Another example is Rb2Au2Cd2S4, with a band gap of approximately 2.81 eV.

For Rb2Au2I6, $E_g$ = 1.11 eV.

The band gap in Rb2InP2S7 amounts to approximately 3.23 eV.

For RbBr, $E_g$ = 7.4 eV.